Measured properties

compound, source, unit cell
"GaCoH24C4N2ClO6F6 (P21/m, 291 K)", measured, 9.2 Å³ per atom